Researchers measured Mn3Cd2O8 (C2/m) and found that its unit cell is 11.22 Å³ per atom.
When PtSe2 (P-3m1) is measured, the unit cell is a = 3.731 Å, c = 5.072 Å, 20.38 Å³ per atom.